compound & method & unit cell \\
\hline
CH5N2SnBr3 (Pm-3m, film) & experiment & a = 6.05 Å \\
CaSiPt (P213) & experiment & a = 6.32 Å \\
Cr5B3 (I4/mcm, 294 K) & experiment & a = 5.473 Å, c = 10.079 Å \\
TiPt (Pmma, powder) & experiment & a = 4.592 Å, b = 2.761 Å, c = 4.838 Å \\